For La(FeP)₂, the forbidden gap is zero.

Mn₂P is a metal, with no forbidden gap.

The conduction band of Ca₅(PO₄)₂(SiO₄) lies around 5.16 eV above its valence band.

BaNi₂P₂ is a metal, with no forbidden gap.

The forbidden gap of Cd₃P₂ (0.55 eV) is narrower than that of Cs₆Sn₂Se₄(PSe₅)₂ (2.09 eV).

The forbidden gap of Ga0.51In0.49P is approximately 1.9 eV.

It takes around 2.3 eV to lift an electron across the forbidden gap of Rb₆(PS₅)(P₂S₁₀).

The forbidden gap of Cs₅P₅Se₁₂ is approximately 2.17 eV.

Pd₃P is a metal, with no forbidden gap.